Forbidden gap
- EuCu₃Fe₄O₁₂: 0.12 eV
- Eu₄O₄Se₃: 1.26 eV
- Cu₂EuGeS₄: 2.32 eV
- EuCu₅: 0 eV
- EuCu₂SnSe₄: 1.55 eV
- Na₈Eu₂(Ge₂S₆)₂: 2.15 eV
- Cu₂EuGeSe₄: 1.74 eV
- HgEuSnS₄: 2.14 eV
- cerium fluorosulfide (CeSF): 2.08 eV
- titanium oxydifluoride: 2.97 eV